The energy gap is 1.98 eV in Ga₂GeSnSe₆, against 1.83 eV in Rb₂Ag₂GeSe₄. What is the energy gap of Mn₅Ge₃? It has none, as it is a metal. LaRhGe₃ is a metal, with no energy gap. Another example is Tl₄GeS₄, with an energy gap of about 2.1 eV. Rb₄GeP₄Se₁₂ and Li₂In₂GeSe₆ have energy gaps of 2.0 and 2.3 eV, respectively. The energy gap of GeSe is about 1.16 eV. $E_g$(Pb₂GeSe₄) = 1.42 eV. The energy gap of Nb₅Ge₃ is 0 eV, as it is metallic.